compound, source, unit cell
Er3InN (Pm-3m), experimental, a = 4.737 Å
AgBF5 (P4/n), experimental, "a = 6.699 Å, c = 4.012 Å, 12.86 Å³ per atom"